PRhTa
Band gap: 0 eV

thorium monophosphide (ThP)
Band gap: 0 eV

Ga1.04In0.96P2
Band gap: 1.9 eV

Li3GaP2
Band gap: 2.18 eV